CaRh2 is metallic, so its band gap is 0 eV. Calcium stannate is a wide-gap material with a band gap of about 4.4 eV. CaNi3 is a metal ($E_g$ = 0 eV). Calcium iodide has a band gap of around 6.0 eV. Ca3Cu2O4Cl2 is known to have a band gap of 1.4 eV. What is the band gap of calcium chloride (CaCl2)? It is 10.5 eV.